$E_g$(Li2Ga2GeS6) = 3.51 eV. NaYbS2 ($E_g$ = 2.7 eV) is a semiconductor. BaScCuS3 is known to have a band gap of 2.06 eV. Ba4Ge3S9Cl2 and KLaGeS4 have band gaps of 2.91 and 3.4 eV, respectively. Li2BaGeS4 possesses a band gap of about 3.66 eV. The band gap is 4.1 eV in BaAl2S4, against 2.58 eV in Y2S3. CdDy2S4 is known to have a band gap of approximately 2.5 eV. Consider Tl2SnS3, which has a band gap of approximately 1.44 eV.